| Crystal | E_g (eV) |
|---|---|
| CoIn8Y2 | 0 |
| CoTa2 | 0 |
| CoGeTe | 0.6 |
| Co2MnSi | 0 |